Bandgap
- Zn0.1Cd0.9Te0.1S0.9: 2.16 eV
- cadmium osmate: 0.08 eV
- ZnCd3O4: 2.8 eV
- CdYb2S4: 2.5 eV
- Li2CdSnSe4: 2.2 eV
- Cd0.9766Zn0.0234Te: 1.51 eV